The energy gap of Ba3GeS5 is about 3.0 eV. BaGa2SnSe6 has a 1.95 eV energy gap. BaZr0.96Fe0.04O3 has an energy gap of approximately 3.4 eV. The conduction band of Ba5In4Te4S7 lies 2.13 eV above its valence band. The valence and conduction bands of BaGa2SiS6 are separated by 3.75 eV. It takes 1.55 eV to lift an electron across the energy gap of Ba2BiInS5.